The valence and conduction bands of Pb7Sb8S19 are separated by 1.4 eV.

The valence and conduction bands of Cu2.95SbSe4 are separated by around 0.29 eV.

La3Sb4Au3 (Eg = 0.15 eV) is a narrow-gap material.

The valence and conduction bands of Cs3Bi0.4Sb1.6Br9 are separated by 2.47 eV.

V3Sb is metallic, so its band gap is 0 eV.

Sn3Sb2 is a metal, with no band gap.

Sm4GaSbS9 is a semiconductor whose band gap is 2.23 eV.

USb is metallic, so its band gap is 0 eV.

Si2Sb2Te5 is a semiconductor. Its band gap is 0.62 eV.

What is the band gap of SrOs4Sb12? It has none, as it is a metal.